Some typical values of the band gap are 3.3 eV for Bi0.5Na0.5TiO3 and 0 eV for SrPt₂Bi₂.